Nickel ditelluride is a metal (E_g = 0 eV).

LaNiAl is metallic, so its bandgap is 0 eV.

Ni3ZnN is a metal, with no bandgap.

Y3Ni is a metallic conductor, and has no bandgap.

VNi2Al is a metallic conductor, and has no bandgap.

The bandgap of La3Ni4Si4 is 0 eV, as it is metallic.